Dicesium oxide (Cs2O) has a 2.0 eV band gap.

The accepted value for the band gap of disilver chromate (Ag2CrO4) is 1.8 eV.

Thallic oxide has a band gap of 1.4 eV.

Lithium iron(III) diphosphate is a semiconductor with a band gap of 2.58 eV.